$E_g$(BaZnGeSe4) = 2.46 eV.

ZnCd3O4 exhibits a band gap of 2.8 eV.

Zn3WN4 possesses a band gap of 4.0 eV.

Cs2ZnGe3Se8 is a semiconductor with a band gap of 2.31 eV.